Consider Cu2MnGeS4, which has a band gap of 2.21 eV. Rb6(PS5)(P2S10) is characterized by a band gap of around 2.3 eV.